Some typical values of the gap are 3.5 eV for LaVO4, 2.09 eV for ZnV2O6, 0 eV for V3Pd, 3.79 eV for HoVO4, 0 eV for TaV2 and 2.78 eV for Cd2BiVO6.